The band gap of MnB2 is 0 eV, as it is metallic.

DyMn2O5 is a semiconductor with a band gap of 1.78 eV.

MnGa4 is a metallic conductor, and has no band gap.

MnNb3S6 is a metal ($E_g$ = 0 eV).

IrMn3 is metallic, so its band gap is 0 eV.

Mn2Au has no band gap: it is a metal.